Band gap
- RbZnAgS2: 2.05 eV
- Cd0.877Zn0.123Te: 1.58 eV
- ZnV2O6: 2.09 eV
- Zn3Pb3TeV2O14: 3.68 eV
- OsZr: 0 eV
- Zr5Sb3: 0 eV